The band gap is 0 eV for ErAgGe, 0 eV for Hf₅Ge₃, 0 eV for Ge₁₀Rh₄Y₅ and 1.49 eV for GeS0.79Se0.21.